Band gap
- MnAs: 0 eV
- Tl3AsS4: 1.8 eV
- B12As2: 3.47 eV
- Eu(ZnAs)2: 1.12 eV